Table 9. Energy gap of some solids
Material	E_g (eV)
LuRh5	0
Lu0.5Yb0.5VO4	3.66